| formula | unit cell, measured |
|---|---|
| CaHfO3 (Pnma, powder) | a = 5.73 Å, b = 7.98 Å, c = 5.57 Å |
| CdSnO3 (Pnma, 300 K) | a = 5.58 Å, b = 7.87 Å, c = 5.46 Å |